Palladium(II) sulfide (Eg = 1.6 eV) is a semiconductor.

Palladium disulfide is known to have a band gap of 0.7 eV.